Thallium antimony disulfide (TlSbS2) is a semiconductor whose bandgap is approximately 1.56 eV.

TlBiP2S6 is a semiconductor with a bandgap of 1.81 eV.

TlS2 has a wider bandgap (1.4 eV) than dithallium tritelluride (0.7 eV).

The bandgap of Tl2Sn(AsS3)2 is about 1.68 eV.

Thallium pentasulfide exhibits a bandgap of about 1.5 eV.

Tl2GeS3 (E_g = 2.3 eV) is a semiconductor.

PtTl2 is a metallic conductor, and has no bandgap.

Tl4SnSe4 is a semiconductor whose bandgap is 1.5 eV.

PbTl2 is metallic, so its bandgap is 0 eV.